YV2Al20 has a band gap of 0 eV. It is a metal. V has a band gap of 0 eV. It is a metal. The band gap of Zn3V2TeO10 (2.96 eV) is narrower than that of RbVO3 (3.1 eV).